| Compound | Band gap (eV) |
|---|---|
| Cu5Zn8 | 0 |
| Cs3ZnI5 | 4.33 |
| Sr(ZnN)2 | 1.6 |
| ZnHg3S2Cl4 | 2.65 |